Ti3GaO has no bandgap: it is a metal.

Sr0.98Ba0.02SnO3 (Eg = 3.97 eV) is a wide-gap material.